Experimental results

- ZrPtSi (Pnma, polycrystal, 300 K): resistivity (measured) 354 μΩ cm
- Ti2InC (P63/mmc, polycrystal, 295 K): resistivity (measured) 20 μΩ cm
- W (Pm-3n, film, 300 K): resistivity (measured) 195 μΩ cm
- Ta3Pd3Te14 (P21/m, monoclinic layered, PdTe2 chains, along b, 300 K): resistivity (measured) 118 μΩ cm